Measured properties

Experiments find that KBF4 (Pnma, polycrystal, 295 K) has a thermal conductivity of 0.65 W/(m K).